The band gap is 2.8 eV in LaZrO2N, against 2.12 eV in CsZnLaTe3. What is the band gap of lanthanum dititanate (La2Ti2O7)? It is about 3.8 eV. The band gap of LaMo6Se8 is 0 eV, as it is metallic. What is the band gap of La2Mn2Se2O3? It is about 1.38 eV. The band gap of LaCuGa3 is 0 eV, as it is metallic.